Ba₂Cr₄GeSe₁₀ is a semiconductor. Its energy gap is about 0.64 eV.

Another example is Cu₂CeSe₃, with an energy gap of 0.22 eV.

The energy gap in Pb₂VO₂(SeO₃)₂Cl amounts to approximately 2.41 eV.

E_g(Li₂BaSiSe₄) = 2.47 eV.

BaZn(SeO₃)₂ (E_g = 3.8 eV) is a wide-gap material.

CuGaS1.5Se0.5 is a semiconductor. Its energy gap is around 2.29 eV.

What is the energy gap of FeNi₂Se₄? It has none, as it is a metal.

For Ba3Sn0.87Bi2.13Se8, the energy gap is 0.79 eV.

Consider ZnSe, which has an energy gap of 2.7 eV.

Take the energy gap of Ga₄SnSe₇ to be 2.55 eV.